Values from experiment

According to lab measurements, AgSbO3 (Fd-3m, 298 K) has a unit cell of a = 10.244 Å, 13.44 Å³ per atom. According to lab measurements, Hg2AsCl2 (C2/m) has a unit cell of 25.18 Å³ per atom.